| Compound | Bandgap (eV) |
|---|---|
| SnS1.2Se0.8 | 1.71 |
| Cs2SnI0.43Cl5.57 | 3.32 |
| Ge0.914Sn0.086 | 0.59 |
| Sn4As3 | 0 |
| Cs2SnCl2.97Br3.03 | 3.59 |
| SnS | 1.08 |